For NaH3(SeO3)2, E_g = 4.95 eV.

Cu6Si6O24H12 (E_g = 3.8 eV) is a wide-gap material.

Pb0.4Ca0.3Sr0.3MoO4 possesses a bandgap of around 3.4 eV.

CsIO2F2 is a wide-gap material. Its bandgap is around 4.5 eV.

How wide is the bandgap in Tb2O3? It's around 3.8 eV.

The accepted value for the bandgap of Ba2TbBiO6 is around 0.92 eV.